| Compound | Band gap (eV) |
|---|---|
| LiCoPO₄ | 4.6 |
| LiBr | 7.6 |
| LiCu₃TiS₄ | 2.23 |
| LiGa0.55In0.45Te2 | 1.84 |
| LiLu(MoO₄)₂ | 3.58 |
| LuAu | 0 |
| Lu₃Ga₅O₁₂ | 5.53 |
| LuPd₃ | 0 |
| La₃LuSe₆ | 1.26 |
| LuCu₂Si₂ | 0 |